composition, source, formation enthalpy [kJ/mol]
CaUO4 (R-3m), experimental, -2002
"Mg2V2O7 (P-1, 298 K)", experimental, -2835
"Sc2Co (I4/mcm, give or take 0.02, by direct synthesis calorimetry)", experimental, -80.2
"Zr2Ni (I4/mcm, powder)", experimental, -112
"Sb2S3 (Pnma, 298 K)", experimental, -151.7
"Ni2TiSn (Fm-3m, 298 K)", experimental, -187
PtPb (P63/mmc), experimental, -69.39
"Cu2GeSe3 (Cc, powder, 298 K)", experimental, -173.9
"CaZrO3 (Pnma, powder, 298.15 K)", experimental, -1776
"PuClO (P4/nmm, 298.15 K)", experimental, -930.9
"Tl(CuSe)2 (I4/mmm, 298 K)", experimental, -118.6
ScH2 (Fm-3m), experimental, -201